Another example is SmOCl, with a band gap of 4.74 eV.

How wide is the band gap in BiTaO4? It's 2.7 eV.

SrTaO2N is characterized by a band gap of 2.1 eV.

$E_g$(Pb2Nb2Se4O15) = 3.15 eV.

For CoTa2O6, $E_g$ = 3.22 eV.

With a band gap of around 3.17 eV, Sr2NiWO6 is a wide-gap material.

For Te2V2O9, the band gap is about 2.0 eV.

The conduction band of Ba3GeO lies approximately 0.58 eV above its valence band.

The band gap of YVSe2O8 (2.7 eV) is narrower than that of Bi2O2(OH)(NO3) (3.24 eV).